Some typical values of the bandgap are 3.3 eV for SrCu2O2, 3.83 eV for Sr2GaSbO6, 1.42 eV for SrCuO2, 2.96 eV for Sr2V2Se3O13, 3.8 eV for Na2SrGeS4, 3.8 eV for Sr2Ni0.6Zn0.4TeO6, 4.16 eV for SrSnO3, 0.27 eV for Sr(ZnSb)2, 2.95 eV for Sr2ScO3CuSe and 2.38 eV for Sr2SnS5.